The gap of CrSiTe3 is 0.4 eV. Sb1.97Cr0.03Te3 is a narrow-gap material whose gap is 0.17 eV. CrBe12 has a gap of 0 eV. It is a metal. CrBr3 and CrCl3 have gaps of 1.48 and 3.0 eV, respectively. For NiCr2O4, $E_g$ = 1.8 eV.